The gap is 1.72 eV for KEuSiS4, 2.2 eV for SnS2, 1.73 eV for HfS1.66Se0.34, 2.53 eV for LaFS0.81Se0.19, 3.0 eV for LaGaS2O, 2.0 eV for Ag2MnSnS4, 2.29 eV for Pb2GeS4, 1.5 eV for CuLaPbS3, 1.63 eV for EuScCuS3 and 1.19 eV for Zr0.2Ti0.8S3.